The accepted value for the bandgap of La3Se4Cl is around 1.75 eV.

The bandgap in LaFe0.5Mo0.5O3 amounts to 2.03 eV.

For LaF3, Eg = 9.7 eV.

LaOs2 is a metal (Eg = 0 eV).

The valence and conduction bands of La3Ir3O11 are separated by around 0.06 eV.

La2Rh3Si5 is a metal (Eg = 0 eV).